ZnCu1.6Ag0.4SnSe4 is a semiconductor. Its energy gap is around 0.95 eV. With an energy gap of 0.6 eV, YCuTe2 is a semiconductor. Consider Cu2Se, which has an energy gap of 1.2 eV. Another example is Na3CuSnSe4, with an energy gap of about 2.07 eV.